How wide is the bandgap in CsPbCO3F? It's approximately 4.15 eV. Pb2TiOF(SeO3)2Cl is a wide-gap material whose bandgap is around 3.34 eV. PbFe12O19 is characterized by a bandgap of approximately 2.3 eV. How wide is the bandgap in BaSi2O2N2? It's 6.6 eV.